What is the band gap of BMo₂? It has none, as it is a metal.

The accepted value for the band gap of Ca0.95Mn0.05MoO4 is about 3.76 eV.

La₂MoO₆ has a band gap of about 3.65 eV.

The valence and conduction bands of Sr₂ZnMoO₆ are separated by about 2.7 eV.